LuCu2Si2 is a metal, with no band gap.

Another example is Ba2ZnCu2(SeO)2, with a band gap of approximately 2.22 eV.

The band gap of Ti0.96Cu0.04O2 is 3.06 eV.

The band gap of GaCuO2 (Pna21) is around 1.47 eV.

Sr2GaO3CuSe has a band gap of 1.86 eV.

Sm2CuO4's band gap is 1.2 eV.